The gap of HgO is 2.2 eV.

In1.2Ga0.8HgSe4 is known to have a gap of approximately 1.79 eV.

Hg3S2I2 possesses a gap of approximately 2.25 eV.

Cd0.2945Hg0.7055Te is known to have a gap of approximately 0.22 eV.

RbHg is a metal ($E_g$ = 0 eV).

Consider Tl2Hg3Te4, which has a gap of 0.9 eV.